Measured properties

compound, source, value [% per unit Ti fraction]
"Sr2TiO4 (I4/mmm): Relative change of the lattice constant c per unit Ti fraction y in Sr2Ru(1-y)Ti(y)O4, at the Ru-rich end (y from 0 to 0.09, 91-100% Ru); negative means that c shrinks as Ti replaces Ru, and so grows as Ru replaces Ti", lab-measured, -1.9